The bandgap of Cs2ZnGe3Te8 is 1.07 eV.

CsZnDyTe3 possesses a bandgap of 2.12 eV.

$E_g$(caesium antimony iodide) = 2.04 eV.

CsInSn2S6 is known to have a bandgap of around 2.47 eV.

CsHf0.5W1.5O6 has a 3.5 eV bandgap.

Another example is Cs3Bi2Br4.44I4.56, with a bandgap of 2.13 eV.

It takes about 4.37 eV to lift an electron across the bandgap of Cs4PbCl6.

It takes 1.55 eV to lift an electron across the bandgap of Cs2FeAgCl6.

For CeCrGe3, the bandgap is zero.

Chromium niobate (CrNbO4) is a semiconductor whose bandgap is around 2.39 eV.